Bi3Ni is a metallic conductor, and has no band gap.

What is the band gap of NiAl? It has none, as it is a metal.

Y3Ni is metallic, so its band gap is 0 eV.

What is the band gap of NiPtSi? It has none, as it is a metal.

What is the band gap of Ni3Sn2S2? It has none, as it is a metal.

UNi2 has no band gap: it is a metal.

CsNi2Se2 is a metal, with no band gap.

MgNi3C is a metal ($E_g$ = 0 eV).

Ni3S2 has a band gap of 0 eV. It is a metal.

KNiF3 is characterized by a band gap of 6.2 eV.